Values from experiment

- Sr (Im-3m): melting point (measured) 1041 K
- Ge (Fd-3m): melting point (measured) 1210 K
- In2O3 (Ia-3): melting point (measured) 2185 K
- DyZn2 (Imma): melting point (measured) 1323 K
- BaBrCl (Pnma): melting point (measured) 1159 K
- Nb5Si3 (I4/mcm): melting point (measured) 2788 K
- LiNH2 (I-4): melting point (measured) 647 K
- K3GdCl6 (Fm-3m): melting point (measured) 1043 K
- C18H22N4O4 (P-1): melting point (measured) 433 K
- ScBO3 (R-3c): melting point (measured) 1883 K
- Ca (Im-3m): melting point (measured) 1115 K
- Rh (Fm-3m): melting point (measured) 2229 K
- LiMnPO4 (Pnma, polycrystal): melting point (measured) 1308 K
- Li2CO3 (C2/c): melting point (measured) 1003 K
- Tm (P63/mmc): melting point (measured) 1820 K
- SrCd3F8 (Fm-3m): melting point (measured) 1298 K
- NiWO4 (P2/c): melting point (measured) 1693 K
- SO3 (Pna21): melting point (measured) 290 K
- HfC (Fm-3m): melting point (measured) 4255 K
- KReO4 (I41/a): melting point (measured) 828 K
- C18H32N2O4Zn (P2/c): melting point (measured) 346 K
- TlCl (Pm-3m): melting point (measured) 703 K
- Rb1.6Cs0.4TeBr6 (Fm-3m): melting point (measured) 918 K
- La2O3 (Im-3m): melting point (measured) 2583 K
- C5H5N3O (Pc): melting point (measured) 462 K
- Cs3PrCl6 (Fm-3m): melting point (measured) 1093 K
- C5FeO5 (C2/c): melting point (measured) 252 K
- YF3 (P-3m1): melting point (measured) 1428 K
- Hf4TaC5 (Fm-3m): melting point (measured) 4120 K
- TlCuPSe3 (P21/c): melting point (measured) 820 K
- NiAs (P63/mmc): melting point (measured) 1241 K
- Cu2O (Pn-3m): melting point (measured) 1508 K